CdIn2Se2S2 possesses a gap of around 1.95 eV.

ZrSSe possesses a gap of 1.46 eV.

For Tl2Ge2Se5, the gap is 2.0 eV.

It takes approximately 1.86 eV to lift an electron across the gap of Cu1.96Zn0.99Ge0.28Si0.74Se4.

For LaS1.86Se0.14, the gap is 2.5 eV.

RbPbPSe4 (Eg = 2.07 eV) is a semiconductor.

CsInSe2 possesses a gap of 2.81 eV.

The gap in Se0.5Te0.5 amounts to 0.75 eV.

With a gap of about 2.55 eV, Ga4SnSe7 is a semiconductor.

Another example is Zn0.83Cd0.17Se, with a gap of 2.49 eV.